Mg0.375Mn0.625GeN2 is a semiconductor whose bandgap is 2.7 eV. Manganese diboride (MnB₂) has a bandgap of 0 eV. It is a metal. Mn₂Au is a metallic conductor, and has no bandgap. For EuMn₂P₂, $E_g$ = 0.68 eV. Sr₂MnGe₂OS₆ is known to have a bandgap of approximately 3.2 eV. IrMn₃ is metallic, so its bandgap is 0 eV. With a bandgap of 2.0 eV, manganese disulfide is a semiconductor. Consider Mn₁₅Si₂₆, which has a bandgap of 0.7 eV. What is the bandgap of manganese gallium selenide (MnGa₂Se₄)? It is 2.5 eV. Co₂MnGe is a metal, with no bandgap.